Values from experiment

formula & method & unit cell \\
\hline
CH4O2N5 (P21/c, 20 K) & experiment & 8.45 Å³ per atom \\
H8C4SN2O (P21/c, 298 K) & experiment & 10.29 Å³ per atom \\